The energy gap of Sn2S3 is about 1.1 eV.

Another example is PdS2, with an energy gap of 0.7 eV.

What is the energy gap of NaLiZnS2? It is about 3.41 eV.

NbPbS3 is a metal, with no energy gap.

ZnS exhibits an energy gap of approximately 3.67 eV.

PbGeS3 (E_g = 2.57 eV) is a semiconductor.

The accepted value for the energy gap of KBiS2 (alloy) is 1.23 eV.

NiPS3's energy gap is 1.6 eV.

Consider CuInS2, which has an energy gap of approximately 1.53 eV.

Consider Re6S8Br2, which has an energy gap of 1.7 eV.